Table 6. Band gap of some solids
Material	E_g (eV)
thorium nitride fluoride	3.0
thorium dicarbide	0